Table 1. Energy gap of some solids
Material	E_g (eV)
Cd(SbO3)2	3.48
AgCd2GaSe4	1.7